CeNi2Ge2 is a metal, with no gap. Co2MnGe has a gap of 0 eV. It is a metal.